Some typical values of the band gap are 3.9 eV for zinc iodate (Zn(IO3)2), 1.93 eV for SrZnSiSe4, 3.34 eV for Ba1.25Sr0.75ZnWO6, 2.21 eV for ZnP2 (P41212), 3.42 eV for zinc aluminum sulfide and 4.07 eV for Li2ZnGeS4.